What is the gap of GaMo3? It has none, as it is a metal. How wide is the gap in CaMnGe2O6? It's 3.44 eV. MnSb2Se4 ($E_g$ = 0.31 eV) is a narrow-gap material. MnTa4S8 is metallic, so its gap is 0 eV. For MnAl3, the gap is zero. The gap of manganese(II) carbodiimide (MnCN2) is 3.4 eV. For calcium manganese oxide, the gap is around 1.55 eV. What is the gap of platinum manganese (MnPt)? It has none, as it is a metal. Another example is lithium manganese oxide (LiMn2O4), with a gap of 1.2 eV. Consider Mn2Ga2S5, which has a gap of about 1.58 eV.